Task: give the experimental result for Ba2Mn3Sb2O2 (I4/mmm, roughly, for Mn in the MnSb₄ layers, by neutron diffraction, on a single crystal).
Answer: Néel temperature 314 K

Q: What Néel temperature has been measured for GdBiPt (F-43m, from heat capacity and magnetic susceptibility)?
A: 8.5 K.

Task: give the experimental result for Ba3CoSb2O9 (P63/mmc, roughly, by specific heat).
Answer: Néel temperature 3.8 K

Task: give the experimental result for CeNiC2 (Amm2, roughly, of the Ce moments, by muon spin relaxation, on a powder, for Ce).
Answer: Néel temperature 20 K